Eg(Bi1.5Sb0.5YO4Cl) = 2.1 eV. ThNCl possesses a band gap of about 3.79 eV. Nb₃Se₅Cl₇ possesses a band gap of approximately 1.49 eV. The accepted value for the band gap of Cs₅Cu₃Cl₆I₂ is around 3.74 eV.